The band gap of ZrSiS is 0 eV, as it is metallic.

OsSi has a 0.34 eV band gap.

UCu2Si2 is a metal ($E_g$ = 0 eV).

The accepted value for the band gap of Mg3Al2Si3O12 is 8.7 eV.